By experiment, one obtains for K4BeAs2 (R-3m) a unit cell of a = 5.68 Å, c = 25.8 Å, 34.3 Å³ per atom.
By experiment, one obtains for V3Si (Pm-3n, powder) a unit cell of a = 4.72 Å.
Measurements on Li2CO3 (C2/c, powder, 298 K) yield a unit cell of a = 8.36 Å, b = 4.98 Å, c = 6.2 Å.
Measurements on Gd1.34Y0.66O3 (Ia-3) yield a unit cell of a = 10.72 Å.